Table 7. Energy gap of some solids
Material	Eg (eV)
RbV3Sb5	0
RbHfCuS3	1.7
rubidium hexabromotellurate(IV) (Rb2TeBr6)	2.19
RbOs2O6	0